composition & method & elastic constant C22 [GPa] \\
\hline
KNbO3 (Amm2) & experiment & 226 \\
ZnWO4 (P2/c) & experiment & 215 \\
LiNiPO4 (Pnma, 295 K) & experiment & 193 \\
Bi2Ga4O9 (Pbam, 295 K) & experiment & 162 \\
Fe2SiO4 (Pnma) & experiment & 239 \\